| Compound | Eg (eV) |
|---|---|
| UIr2 | 0 |
| UNi2Ga | 0 |
| U2PtC2 | 0 |
| uranium tetraboride | 0 |
| UPdIn | 0 |
| uranium dialuminide (UAl2) | 0 |